Table 8. Bandgap of some solids
Material	Eg (eV)
Cs2UCl6	3.17
USbTe	0